CuSeTe is metallic, so its band gap is 0 eV. CuGaSSe has a wider band gap (2.08 eV) than SnSe0.9Te0.1 (0.76 eV). PdSe ($E_g$ = 0.2 eV) is a narrow-gap material. Eu3Ag2Ge2Se8 is known to have a band gap of 2.0 eV. Ba2Mo15Se19 has a band gap of 0 eV. It is a metal.